Band gap
- CeNiSi2: 0 eV
- SiP: 1.71 eV
- FeSi2: 0.85 eV
- CeSi: 0 eV